For Ti₆Sn₅, the band gap is zero.

MgTi(NiSb)₂ possesses a band gap of approximately 0.22 eV.